La3GaS5O exhibits a bandgap of approximately 2.3 eV. BaSF's bandgap is 2.7 eV. The conduction band of Bi2Te1.5S1.5 lies approximately 0.2 eV above its valence band. Take the bandgap of LaSO to be about 2.56 eV. BaHf0.45Zr0.55S3's bandgap is 1.88 eV. Take the bandgap of Na2SrSnS4 to be 3.12 eV.